For Cu7GeSe5I, E_g = 1.37 eV. Caesium iodide has a 6.2 eV bandgap.